Consider SiO2, which has a band gap of 9.0 eV. Zn0.4Mg0.6WO4 is a wide-gap material whose band gap is approximately 4.76 eV. ScV0.1P0.9O4 is a wide-gap material with a band gap of 4.24 eV. Ba2YNbO6 has a band gap of approximately 3.8 eV.